Band gap
- chromium tribromide (CrBr3): 1.48 eV
- La3AsS5Br2: 2.83 eV